For GaAs0.6P0.4, $E_g$ = 1.91 eV. For Cs2InP2S7, $E_g$ = 3.24 eV.